LaPt3P is a metallic conductor, and has no band gap. For CaPd2P2, the band gap is zero. NaTePO5 exhibits a band gap of approximately 3.83 eV. For Ag3PS4, the band gap is about 2.43 eV. The conduction band of CeFe4P12 lies about 0.13 eV above its valence band. For SrFe2P2, the band gap is zero.